What is the band gap of AgIn(WO4)2? It is 3.12 eV.

E_g(gadolinium orthosilicate (Gd2SiO5)) = 5.95 eV.

Al4SiO8 exhibits a band gap of about 7.7 eV.

How wide is the band gap in LaSO? It's approximately 2.56 eV.

Consider samarium oxide chloride (SmOCl), which has a band gap of about 4.74 eV.

Samarium niobate (SmNbO4) possesses a band gap of 4.95 eV.

E_g(iron(III) titanate (Fe2TiO5)) = 2.2 eV.

For silver metagermanate, the band gap is 1.8 eV.

K2SrTa2O7 exhibits a band gap of approximately 3.8 eV.

Pb2Se2O7 is a wide-gap material with a band gap of 3.49 eV.